Nb2P5 is a metal (E_g = 0 eV).

Another example is Na0.5Bi2.5Nb2O9, with a band gap of approximately 3.46 eV.

The band gap in calcium niobium oxynitride amounts to 2.0 eV.

Consider ytterbium niobate (YbNbO4), which has a band gap of 4.9 eV.

The accepted value for the band gap of strontium pyroniobate (Sr2Nb2O7) is about 3.9 eV.

Lead magnoniobate (E_g = 3.41 eV) is a wide-gap material.